composition & method & value [eV] \\
\hline
PbS (Fm-3m, film, 295 K): Photon energy at the peak of the higher of two sub-bands (the other is at 0.43 eV) in the extra impurity absorption that appears at the fundamental edge of PbS on doping with 1.4 at% iodine, from the doped-minus-undoped spectrum at room temperature & experiment & 0.52 \\
Si (Fd-3m): Depth below the conduction-band minimum (Ec - 0.35 eV; positive means deeper in the gap) of the electron trap attributed to substitutional Fe in n-type Si with trace iron. The site is inferred only from the level's stability at room temperature and 200 degC & experiment & 0.35 \\
InSb (F-43m, 12 K): Position of the lowest gold acceptor level in InSb, measured upward from the valence-band top (positive = inside the gap), at low gold concentration; derived from the gold-related emission line at 0.193 eV at 12 K & experiment & 0.043 \\
CaF2 (Fm-3m, 10 K): Photon energy of the peak of the first (lowest) Cd2+ absorption band in CaF2 with dilute Cd on Ca sites (about 0.1-0.3 mol%), at 10 K. Assigned to transitions from the fluorine valence-band top to the Cd 5s level; it lies below the host's exciton edge, so Cd lowers the absorption onset & experiment & 9.25 \\
BiClO (P4/nmm, nanostructure): Apparent indirect band gap of BiOCl with oxygen vacancies made by annealing in helium at 300 °C, down from 3.24 eV as prepared or annealed in oxygen (the gap itself, not a shift; strongest EPR vacancy signal of the 200-300 °C anneals, concentration not measured; narrowing attributed to band tailing) & experiment & 2.95 \\
In2O3 (R-3c, nanostructure): Band gap of oxygen-deficient, hydroxylated corundum-type In2O3 nanocrystals with an XPS O-vacancy signal of 30.00 at.% (hydroxide 16.40 at.%), down from 3.01 eV at a vacancy signal of 21.35 at.% & experiment & 2.88 \\
GaAs (F-43m): Energy of the Ge acceptor level (Ge on an As site) above the valence band edge in p-type GaAs, from the temperature dependence of the Hall coefficient & experiment & 0.035 \\
AlCuSe2 (I-42d, film, 8 K): Photon energy at 8 K of the below-gap donor-acceptor pair luminescence that appears on lightly doping CuAlSe2 with Zn (not the band gap) & experiment & 2.51 \\
KBr (Fm-3m, 77 K): Peak photon energy of the Tl+ A_T emission band (higher-energy part of the Stokes-shifted dopant doublet, excited in the A band) at 77 K in KBr with 0.03 mol% Tl on K sites & experiment & 3.96 \\
BaTiO3 (P4mm, along c): Room-temperature band gap of tetragonal (P4mm) BaTiO3 for light polarised along the ferroelectric axis, against 3.27 eV perpendicular to it, a splitting that the cubic phase cannot have; estimated indirectly from an exponential absorption edge & experiment & 3.38 \\
Se (P3221, along c): Activation energy of lattice self-diffusion along the c axis of trigonal Se, 152 to 215 °C; for the vacancy mechanism the authors propose, this is the sum of the Se vacancy's formation and migration enthalpies, not the formation enthalpy alone & experiment & 1.2 \\
Li6PClO5 (F-43m): Approximate Arrhenius activation energy of Li+ conduction in nominally stoichiometric, Li-ordered Li6PO5Cl. It covers the migration barrier plus any formation term of the mobile Li defects, which aren't identified as vacancies or interstitials, so it is not a vacancy formation energy & experiment & 0.6 \\
NaBr (Fm-3m): Photon energy at the low-energy (near-infrared) threshold of the F' absorption band in NaBr, the onset of sub-gap absorption by a Br vacancy that holds two electrons (net charge -1; not the neutral one-electron F centre) & experiment & 1.55 \\
BaSnO3 (Pm-3m, film): Reduction enthalpy of BaSnO3: the enthalpy to form one doubly charged O vacancy and two conduction electrons, releasing half an O2 molecule (positive means it costs energy), derived from earlier measurements on films reduced and then quenched & experiment & 2.94 \\
SiO2 (P3121): Approximate peak photon energy of the optical absorption band added inside the band gap of alpha-quartz by dilute E'2 centres, modelled as one H atom in an O vacancy, bonded to one Si with the unpaired electron on the other. It is a defect transition, not the band gap, and its assignment to this centre is tentative & experiment & 5.4 \\
MoSe2 (P63/mmc): Depth below the conduction band minimum (Ec - Et, positive = deeper in the gap) of the electron trap assigned to the Mo vacancy's (-1/-2) charge transition level in bulk 2H-MoSe2; DLTS activation energy, with the defect identified by comparison with DFT levels & experiment & 0.4 \\
ZnO (P63mc, film, 295 K): Approximate onset energy of the sub-gap charge-transfer absorption band that Co2+ on the Zn site adds to ZnO (2 to 11% Co, room temperature), assigned by the authors to excitation from the valence band to the Co2+/+ acceptor level; the band extends to the ZnO edge near 3.22 eV & experiment & 2.85 \\
GaP (F-43m): Height above the valence-band top of the acceptor level produced by dilute Cu diffused into GaP (the Cu centre's lattice site is not identified) & experiment & 0.68 \\
CdF2 (Fm-3m): Activation energy of motion (migration barrier) of the fluorine vacancy in CdF2, from ionic conductivity between room temperature and 500 °C & experiment & 0.44 \\
GaP (F-43m, 80 K): Shear deformation potential Xi_u of GaP's <001> conduction-band valleys: splitting of the [001] valley from the [100] and [010] valleys per unit tetragonal strain (e_zz - e_xx); positive means a valley rises when the crystal is stretched along its axis. Measured under uniaxial compression, not biaxial strain, and converted with estimated compliances (±0.6 eV) & experiment & 6.2 \\
Si3N4 (P63/m, powder, 8 K): Fundamental (direct) band gap of silicon nitride in the cubic spinel phase (gamma-Si3N4, Fd-3m) at 8 K; the gap of that phase itself, not a difference from hexagonal beta-Si3N4 (uncertainty 0.05 eV) & experiment & 5.05 \\
CdTe (F-43m): Photon energy of the absorption band assigned to photoneutralisation of the ionised Ge+ donor on the Cd site in CdTe (electron lifted from the valence band to the Ge 0/+ level); an optical band position, not a thermal level; dilute doping & experiment & 0.94 \\
ZnO (P63mc, film): Migration barrier of the doubly positive oxygen vacancy, taken as the activation enthalpy of oxygen self-diffusion in Zn-rich ZnO between 1023 and 1148 K & experiment & 1.1 \\
SiC (R3m, 15-layer polytype): Depth of the acceptor-like tungsten deep level below the conduction-band edge (Ec minus level energy, positive into the gap) in n-type 15R-SiC doped with trace W by ion implantation and annealing & experiment & 1.14 \\